Values from experiment

C9H8N2O (P21/c, 120 K) was studied experimentally, and its unit cell equals 9.45 Å³ per atom.

CoSb3 (Im-3) was studied experimentally, and its unit cell equals a = 9.035 Å, 23.05 Å³ per atom.

As measured, Fe3Ge (Fm-3m, nanostructure) is found to have a unit cell of a = 5.77 Å.

As measured, KHSO4 (Pbca) is found to have a unit cell of a = 8.412 Å, b = 9.8 Å, c = 18.957 Å, 13.95 Å³ per atom.